Table 7. Energy gap of some solids
Material	Eg (eV)
NaInS1.5Se0.5	2.89
Pb9Sb22S42	1.48